Some typical values of the gap are 3.8 eV for Pr2O3, 3.3 eV for Bi0.5Na0.5TiO3, 3.24 eV for Bi2Ti4O11, 2.5 eV for Bi2YO4Cl, 3.5 eV for CaTiO3 and 4.3 eV for Te2P2O9.